Values from experiment

BaTiS3 (P63cm, hexagonal room-temperature phase, 300 K) was studied experimentally, and its highest zone-centre phonon equals 385 cm⁻¹.

GaSe0.5S0.5 (P63/mmc, layered hexagonal) was studied experimentally, and its highest zone-centre phonon equals 340 cm⁻¹.

Si0.74Ge0.26 (Fd-3m) was studied experimentally, and its highest zone-centre phonon equals 502 cm⁻¹.

CsPtF6 (R-3) was studied experimentally, and its highest zone-centre phonon equals 636 cm⁻¹.

As measured, NiS (R3m, film) is found to have a highest zone-centre phonon of 371 cm⁻¹.

As measured, MnTiO3 (R-3, ceramic, ilmenite, 300 K) is found to have a highest zone-centre phonon of 684 cm⁻¹.

As measured, ZnCr2Se4 (Fd-3m) is found to have a highest zone-centre phonon of 297 cm⁻¹.

As measured, PdCrO2 (R-3m) is found to have a highest zone-centre phonon of 710 cm⁻¹.

As measured, Si0.95Ge0.05 (Fd-3m, diamond-type random alloy, 300 K) is found to have a highest zone-centre phonon of 517 cm⁻¹.

As measured, CuNi(CN)4 (Cmcm, powder, 295 K) is found to have a highest zone-centre phonon of 2209 cm⁻¹.

CaCO3 (Pnma, 298 K) was studied experimentally, and its highest zone-centre phonon equals 1575 cm⁻¹.

CuBi2O4 (P4/ncc, film, 700 nm, 295 K) was studied experimentally, and its highest zone-centre phonon equals 589 cm⁻¹.

As measured, LiBC (P63/mmc, powder, 295 K) is found to have a highest zone-centre phonon of 1172 cm⁻¹.

As measured, RbBr (Fm-3m, film) is found to have a highest zone-centre phonon of 88 cm⁻¹.

TeO2 (P43212, 85 K) was studied experimentally, and its highest zone-centre phonon equals 786 cm⁻¹.

Ga2S3 (Cc, powder) was studied experimentally, and its highest zone-centre phonon equals 407 cm⁻¹.

As measured, Cs2AgBiBr6 (Fm-3m) is found to have a highest zone-centre phonon of 177.3 cm⁻¹.

Ga2O3 (C2/m, film, monoclinic beta) was studied experimentally, and its highest zone-centre phonon equals 765 cm⁻¹.

As measured, Tb2MnNiO6 (P21/c, polycrystal) is found to have a highest zone-centre phonon of 645 cm⁻¹.

As measured, Al2O3 (R-3c, ceramic, corundum) is found to have a highest zone-centre phonon of 751 cm⁻¹.

As measured, MoTe2 (P63/mmc) is found to have a highest zone-centre phonon of 290 cm⁻¹.

CrGeTe3 (R-3, rhombohedral layered, 100 K) was studied experimentally, and its highest zone-centre phonon equals 296.6 cm⁻¹.

As measured, GeV4S8 (F-43m, at 100 K, by infrared reflectivity, on a single crystal) is found to have a highest zone-centre phonon of 455 cm⁻¹.

As measured, Fe2CoO4 (Fd-3m, 295 K) is found to have a highest zone-centre phonon of 695 cm⁻¹.